KSnSb
Bandgap: 0.54 eV

K4GeP4S12
Bandgap: 3.0 eV